What is the bandgap of PdSc? It has none, as it is a metal.

What is the bandgap of Pb2Pd? It has none, as it is a metal.

The bandgap of La7Pd3 is 0 eV, as it is metallic.

PdGa5 is a metal (E_g = 0 eV).

What is the bandgap of Pb2Pd(SeO3)2Cl2? It is 1.96 eV.

The bandgap of ErPd2Sn is 0 eV, as it is metallic.